What is the band gap of KFe2As2? It has none, as it is a metal. K2CdSnS4 possesses a band gap of 2.2 eV. K2Hg6S7's band gap is about 1.51 eV. For KCu3S2, the band gap is approximately 1.46 eV.